Values from experiment

| compound | value [degrees of 2-theta (Cu K-alpha)], measured |
|---|---|
| TiB2 (P6/mmm, film): Shift of the TiB2 X-ray diffraction peaks to higher angle (positive = smaller lattice spacings) when W replaces 22% of the Ti in a sputtered film, relative to a W-free film; the boron-to-metal ratio also falls from 2.8 to 2.1, and no correction for film stress is reported | 0.2 |